ThC
Bandgap: 0 eV

YB2C2
Bandgap: 0 eV

C5H6IN3O2
Bandgap: 2.53 eV

Cr23C6
Bandgap: 0 eV

Na2HC3N3O3
Bandgap: 5.06 eV

B4C
Bandgap: 2.09 eV

LaNiC2
Bandgap: 0 eV

Hf2InC
Bandgap: 0 eV

YRu2B2C
Bandgap: 0 eV

H4Pb3C4Br4O4
Bandgap: 3.71 eV